Table 8. Band-gap energy of some solids
Material	$E_g$ (eV)
PtZr	0
OsSiZr	0